La₂CrO₆ possesses an energy gap of 2.39 eV. The conduction band of NaTaO₃ lies 4.0 eV above its valence band. Dy₂O₃ is a wide-gap material whose energy gap is approximately 5.0 eV. Another example is Sc₂O₃, with an energy gap of 6.0 eV. DyV₂BiO₈ possesses an energy gap of 2.66 eV. Take the energy gap of KSr₄B₃O₉ to be 3.91 eV. The accepted value for the energy gap of KCa₂Nb₃O₁₀ is approximately 3.5 eV. The valence and conduction bands of CaV₂O₄ are separated by 0.07 eV. Bi₂O₃ (α) has an energy gap of 2.85 eV. ScCuCa0.01O2 is a wide-gap material. Its energy gap is around 3.91 eV.